Table 4. Energy gap of some solids
Material	$E_g$ (eV)
BaGa4Se7	2.64
Cu2BaGeSe4	1.88
Ga0.2In1.8Se3	1.98
K0.8Fe1.6Se2	0.5
UAsSe	0
MgGa2Se4 (I-4)	2.96
Ba2CoO2Ag2Se2	1.49
EuSe	1.8
Pb0.97Ge0.03Se	0.25
CuCr2Se4	0